| Crystal | $E_g$ (eV) |
|---|---|
| ZrGeTe4 | 0.5 |
| Nb3Te4 | 0 |
| samarium monotelluride | 0.63 |
| rhodium ditelluride | 0 |